Re2Sc has no band gap: it is a metal.

W3Re is metallic, so its band gap is 0 eV.

For Re6S8Br2, Eg = 1.7 eV.

Rb2PdC2 possesses a band gap of approximately 2.77 eV.